The band gap of TaNi₂Al is 0 eV, as it is metallic. SrNi₅As₃ is metallic, so its band gap is 0 eV. CeNi₅ is metallic, so its band gap is 0 eV. SrNi₂P₂ is a metal ($E_g$ = 0 eV). NiF₂ is known to have a band gap of 9.0 eV. Ni₃N is a metallic conductor, and has no band gap.